compound & method & highest zone-centre phonon [cm⁻¹] \\
\hline
Mg2TiO4 (Fd-3m) & experiment & 728 \\
GeSe (P63mc, gamma, hexagonal layered) & experiment & 269 \\
Sr3.5Fe(CN)3 (P63) & experiment & 1591 \\
Rb2PdC2 (P-3m1, powder) & experiment & 1842 \\
S (Pnnm, 193 K) & experiment & 475 \\
Na5Gd(WO4)4 (I41/a, powder) & experiment & 935 \\
H5C3N2ClO (P21/c) & experiment & 3141 \\
TiCdO3 (R-3, powder) & experiment & 694 \\
MoSe2 (P63/mmc, few layer, 2 layers, 2H, 300 K) & experiment & 353 \\
ScTa(PbO3)2 (Fm-3m) & experiment & 830 \\
InP (F-43m, zincblende, 4.2 K) & experiment & 308.2 \\
InSb (F-43m, 300 K) & experiment & 179.5 \\
AgVO3 (Cm, powder, 295 K) & experiment & 947 \\
Si (Fd-3m) & experiment & 520.9 \\
GaP (F-43m, 300 K) & experiment & 366 \\
Sr2CdWO6 (P21/c, powder) & experiment & 824 \\
FeHO2 (Pnma, powder) & experiment & 3130 \\
GaAs0.531P0.469 (F-43m) & experiment & 363.4 \\
CoFe2O4 (Fd-3m, powder) & experiment & 679 \\
In2O3 (Ia-3, cubic bixbyite, 10 K) & experiment & 636.2 \\
Nb12WO33 (C2, powder) & experiment & 992 \\
NaClO3 (P213) & experiment & 984 \\
CeVO4 (I41/amd, powder, zircon) & experiment & 864 \\
InSb (F-43m, zincblende, 300 K) & experiment & 179.6 \\